Values from experiment

AlSb (F-43m) | measured | bulk modulus 58.2 GPa